formula & method & value [% of Sn sites] \\
\hline
La2Sn2O7 (Fd-3m, polycrystal): Solubility limit of Ti in pyrochlore La2Sn2O7 fired at 1673 K, as the approximate percentage of Sn sites taken by Ti (La2Sn2-xTixO7; Ti replaces Sn at random, not La). Further Ti goes into a second, La2Ti2O7-type layered perovskite phase & experiment & 7 \\